Fe10Ti10O35 and Li3VO4 have bandgaps of 2.5 and 3.87 eV, respectively.

What is the bandgap of SiHO0.14? It is 2.47 eV.

What is the bandgap of La4Ti3O12? It is about 3.9 eV.

NaIn0.9Fe0.1O2 has a bandgap of about 2.8 eV.

MgO has a wider bandgap (7.8 eV) than BaTaO2N (1.8 eV).

CoCr2O4 is a semiconductor. Its bandgap is 2.5 eV.

What is the bandgap of Rb2HC3N3O3? It is 4.96 eV.

For Li2O2, E_g = 3.0 eV.